CCOC (Ca₂CuO₂Cl₂)'s energy gap is 2.04 eV. Bi₁₂O₁₅Cl₆ has a 2.54 eV energy gap. Consider tantalum(V) oxide (Ta₂O₅), which has an energy gap of around 4.0 eV. Eg(titanium oxydifluoride) = 2.97 eV. UTeO is metallic, so its energy gap is 0 eV. Bi₂W₂O₉ is a semiconductor. Its energy gap is 3.0 eV.